Cu₂Se's band gap is approximately 1.2 eV.

What is the band gap of Ag₂ZrF₂(SeO₃)₂? It is 3.12 eV.